Measured properties

| composition | thermal conductivity [W/(m K)], measured |
|---|---|
| NaY0.95Yb0.05W2O8 (I-4, along c, 295 K) | 1.166 |
| Te (P3221, along c, 300 K) | 3.37 |
| KZnF3 (Pm-3m, 295 K) | 5.5 |
| Y2Si2O7 (C2/m, polycrystal, 295 K) | 6.5 |
| BaSrCaF6 (Fm-3m, 300 K) | 1.57 |
| InGa4N5 (P63mc, 125 nm, along c, 295 K) | 4.7 |
| Cd0.77Sr0.23F2 (Fm-3m, 300 K) | 1.5 |
| Nb0.4V0.6FeSb (F-43m, 300 K) | 5.5 |